| Compound | E_g (eV) |
|---|---|
| MnAs3H4S6N | 2.08 |
| Zn0.76Ga0.24N0.24O0.76 | 2.83 |